Laboratory data

- InP (F-43m, (110) face): electron affinity (measured) 4.4 eV
- C22H14 (P-1, film, 10 nm, (001) face): electron affinity (measured) 2.35 eV
- SnO2 (P42/mnm, film): electron affinity (measured) 4.3 eV
- SrSe (Fm-3m): electron affinity (measured) 1.77 eV
- C (Fd-3m, surface, (111) face, diamond, (2x1) reconstructed): electron affinity (measured) 0.68 eV